It takes about 4.0 eV to lift an electron across the bandgap of AgCNO.

The bandgap of Zn2NCl is about 3.21 eV.

The bandgap of dibarium nitride (Ba2N) is 0 eV, as it is metallic.

For titanium nitride (TiN), the bandgap is zero.

The bandgap of Nb4N3 is 0 eV, as it is metallic.

Take the bandgap of LiSi2N3 to be 6.4 eV.